In the laboratory, Cu3As0.3Sb0.7S4 (I-42m, 293 K) shows a unit cell of a = 5.353 Å, c = 10.652 Å.

According to lab measurements, Fe2Mo3O8 (P63mc) has a unit cell of a = 5.781 Å, c = 10.06 Å, 11.20 Å³ per atom.

In the laboratory, In0.95Ni0.05TaO3.975 (P2/c) shows a unit cell of a = 4.825 Å.

In the laboratory, GaV4S8 (R3m, rhombohedral distorted lacunar spinel, hexagonal setting, 30 K) shows a unit cell of a = 6.81 Å, c = 16.71 Å.

According to lab measurements, Tm6FeSb2 (P-62m) has a unit cell of a = 7.997 Å, c = 4.114 Å, 25.32 Å³ per atom.

According to lab measurements, VSe2 (P-3m1) has a unit cell of c = 6.13 Å.

In the laboratory, C8O4S2 (Pca21) shows a unit cell of a = 14.136 Å, b = 5.998 Å, c = 9.688 Å.

In the laboratory, PH7C3O5 (P21/c, 296 K) shows a unit cell of 9.56 Å³ per atom.

In the laboratory, Pb (Fm-3m) shows a unit cell of a = 4.95 Å, 30.32 Å³ per atom.

In the laboratory, AlH30C6N4O3F7 (P-1, 298 K) shows a unit cell of 8.08 Å³ per atom.

In the laboratory, C7H4O (P21/c, 296 K) shows a unit cell of 10.00 Å³ per atom.

In the laboratory, Ba2CrUO6 (Fm-3m) shows a unit cell of a = 8.297 Å.

According to lab measurements, MgH6S4O16 (P21/c) has a unit cell of 11.04 Å³ per atom.

According to lab measurements, CuC5O2N3H5I (P21/c, 296 K) has a unit cell of 12.76 Å³ per atom.

According to lab measurements, LiGaS2 (Pna21, powder) has a unit cell of a = 6.516 Å, b = 7.864 Å, c = 6.221 Å.

In the laboratory, C7H6AgF3N2O2 (P-1, 293 K) shows a unit cell of 10.90 Å³ per atom.